Consider Pb2.2Sn0.8O4, which has a band gap of around 2.5 eV.

The conduction band of Sn1.03Te lies about 0.21 eV above its valence band.

CaSnO3 is characterized by a band gap of 4.4 eV.

The conduction band of SnS1.74Se0.26 lies 1.92 eV above its valence band.

CsSnI2Br is a semiconductor whose band gap is around 1.4 eV.

What is the band gap of Ni3Sn? It has none, as it is a metal.

The band gap is 2.36 eV in K2Sn2S5, against 0.92 eV in Cu4SnS4.

Another example is TlSn2I5, with a band gap of about 2.14 eV.

SbSn is a metal, with no band gap.